CePt5 has no band gap: it is a metal.

Tl2Pt3 is metallic, so its band gap is 0 eV.

PtSn has no band gap: it is a metal.

For Pt3Y7, the band gap is zero.

GeLaPt is a metallic conductor, and has no band gap.

The band gap of UPt2 is 0 eV, as it is metallic.

Rb2PtI6 is a semiconductor. Its band gap is 1.33 eV.

The band gap of PtGa2 is 0 eV, as it is metallic.

For UPtGa, the band gap is zero.

PtAs2 has a 0.5 eV band gap.